- Mn3.06Sn0.94 (P63/mmc, calorimetric): Debye temperature (experimental) 280 K
- SrNi2Ge2 (I4/mmm, ceramic, ThCr2Si2-type body-centered tetragonal, calorimetric): Debye temperature (experimental) 287 K
- Re3Ge6.75Ga0.25 (Cmcm, doped, orthorhombic Re3Ge7 type, calorimetric): Debye temperature (experimental) 468 K
- ZrAl3 (I4/mmm, elastic): Debye temperature (experimental) 575 K